| compound | value [per H atom per V2O5 formula unit], measured |
|---|---|
| V2O5 (Pmmn, film, at 1550 nm): Approximate slope dn/dx of the refractive index at 1550 nm with hydrogen content x in HxV2O5, for x from 0 to 0.2 (H inserted electrochemically, not substituted for O); negative means the index falls as H is added | -0.93 |